Measured properties

| formula | value [cm-1 per unit x], lab-measured |
|---|---|
| CdTe (F-43m, film): Slope of the CdTe-like LO phonon frequency with Mn fraction x in Cd1-xMnxTe, for x from 0 to 0.33 (negative: the mode softens as Mn is added) | -23 |